Researchers measured ZnC4N9H5 (P21/c, 296 K) and found that its unit cell is 11.71 Å³ per atom.
When Cu4H6C6N9Cl3O (P63/mmc, 293 K) is measured, the unit cell is a = 11.621 Å, c = 5.964 Å, 12.03 Å³ per atom.
Researchers measured In2PbS4 (Pnma) and found that its unit cell is a = 11.686 Å, b = 3.853 Å, c = 13.763 Å, 22.13 Å³ per atom.
When KB3H12N2 (Cmcm, 298 K) is measured, the unit cell is a = 4.709 Å, b = 7.599 Å, c = 18.744 Å, 9.32 Å³ per atom.